NaInSnS₄'s band gap is approximately 2.4 eV. Consider HfS1.81Te0.19, which has a band gap of 0.88 eV. The band gap of Li₂SnS₃ is about 2.38 eV. For SrCdSiS₄, E_g = 3.61 eV. SnTaS₂ is a metallic conductor, and has no band gap. Li₂EuGeS₄ (E_g = 2.54 eV) is a semiconductor. The valence and conduction bands of palladium disulfide (PdS₂) are separated by around 0.7 eV. Erbium sesquisulfide possesses a band gap of 2.58 eV. Cd(LuS₂)₂'s band gap is 2.5 eV. CdMo₆S₈ is metallic, so its band gap is 0 eV.